Table 4. Band gap of some solids
Material	$E_g$ (eV)
Ba2DySbO6	4.52
Lu0.5Dy0.5VO4	3.64
MgDy2S4	2.38
Dy2O2Bi	0